ThAsSe is a metal, with no band gap.

V3As is metallic, so its band gap is 0 eV.

The accepted value for the band gap of AsI3 is around 2.08 eV.

The band gap of Cs3BAs2 is approximately 1.8 eV.